Niobium triselenide (NbSe₃) has a forbidden gap of 0 eV. It is a metal.

With a forbidden gap of 2.3 eV, Nb₂Sn₂O₇ is a semiconductor.

For Os₂Nb, the forbidden gap is zero.

Lanthanum orthoniobate is a wide-gap material. Its forbidden gap is about 4.35 eV.

It takes approximately 1.8 eV to lift an electron across the forbidden gap of Rb₇NbAs₄.

CuNb₃O₈'s forbidden gap is around 1.3 eV.